(K3I)SmB12(GaS4)3 has a 2.35 eV band gap. UB12 is a metallic conductor, and has no band gap. The band gap of WB2 is 0 eV, as it is metallic. Ga0.997B0.003Se has a band gap of 1.96 eV.